CsTaWO6 exhibits a band gap of around 3.5 eV. Li2WO4 is known to have a band gap of 4.1 eV. RuW has a band gap of 0 eV. It is a metal. It takes about 2.01 eV to lift an electron across the band gap of SrNb2V2O11.